[lab-measured] C10H14B2Cl4MnN2O4 (P-1, 100 K): unit cell = 10.97 Å³ per atom